Measured properties

| formula | band gap [eV], lab-measured |
|---|---|
| Cr2S3 (R-3, powder, UV-Vis absorption) | 0.98 |
| TlSbS2 (P-1, film, optical absorption) | 1.85 |
| TiO2 (I41/amd, nanostructure, anatase, UV-vis diffuse reflectance) | 3.15 |
| In0.3Ga0.7N (F-43m, spectroscopic ellipsometry) | 2.08 |